Arsenic (As) is a narrow-gap material. Its forbidden gap is 0.3 eV. SrPd2As2 is a metallic conductor, and has no forbidden gap.